In the laboratory, Fe2.82Al0.05O4 (Fd-3m) shows a unit cell of a = 8.382 Å.

According to lab measurements, Cs2SnCl6 (Fm-3m, powder) has a unit cell of a = 10.392 Å.

In the laboratory, Mg3WN4 (Fm-3m) shows a unit cell of a = 4.3 Å.

In the laboratory, Hg2GeO4 (Fddd) shows a unit cell of a = 6.603 Å, b = 10.596 Å, c = 11.485 Å, 14.35 Å³ per atom.

According to lab measurements, AsS (C2/c) has a unit cell of 25.36 Å³ per atom.

According to lab measurements, NdMnPO (P4/nmm) has a unit cell of a = 3.989 Å, c = 8.674 Å.

In the laboratory, MgAg3 (Pm-3m) shows a unit cell of a = 4.109 Å, 17.34 Å³ per atom.

In the laboratory, Y6Pb8OF32 (R-3) shows a unit cell of a = 10.817 Å, c = 19.942 Å, 14.33 Å³ per atom.

In the laboratory, ZrPdSi (Pnma) shows a unit cell of a = 6.59 Å, b = 3.89 Å, c = 7.57 Å.

According to lab measurements, KCoC4O4 (C2/c) has a unit cell of 17.84 Å³ per atom.

In the laboratory, BaTeO4 (P21/c, 295 K) shows a unit cell of 16.71 Å³ per atom.

In the laboratory, Th4(HSO4)2(SO4)7 (I-42d) shows a unit cell of a = 13.277 Å, c = 13.628 Å.